RuSbTe is characterized by a band gap of 0.5 eV.

Take the band gap of calcium monotelluride to be 4.1 eV.

SrGa2Te4 is a semiconductor whose band gap is around 0.93 eV.

Take the band gap of Ba3Ge2O4Te3 to be approximately 2.08 eV.

Cd(InTe2)2 is a semiconductor. Its band gap is 1.15 eV.

Cd0.908Zn0.092Te's band gap is 1.56 eV.